VTe2 (P-3m1, polycrystal): Nominal Ti fraction x in V1-xTixTe2 at and above which the resistivity anomaly of the monoclinic charge-density-wave distortion is no longer seen, so that the trigonal 1T structure stays stable down to the lowest temperature measured | measured | value 0.3 nominal Ti fraction of the V sites